formula & method & value [electrons per atom] \\
\hline
Sn (Fd-3m, film, 293 K): Optical conduction-electron concentration N per atom of tin in the metallic white (β-tin) structure instead of diamond, at 293 K, from infrared optical constants. N is the Drude weight with the free-electron mass (unscreened plasma frequency squared = 4πNe²/m), against 4 valence electrons per atom. It is β-tin's own value, not a difference from diamond tin & experiment & 1.3 \\